Laboratory data

composition	value (lab-measured) [10^10 dyn/cm2]
Bi (R-3m, 301 K): Shear stress per unit engineering shear strain (radians) between a basal-plane direction such as [1-100] and the trigonal axis [0001] of bismuth, in the small-strain limit: the adiabatic stiffness c44. Positive means the stress rises with the strain; 10^10 dyn/cm2 equals 1 GPa	11.3